The band gap is 1.86 eV for Bi2ClIO2, 2.3 eV for GeFe2O4, 8.23 eV for CsBe2BO3F2 and 2.39 eV for chromium orthoniobate.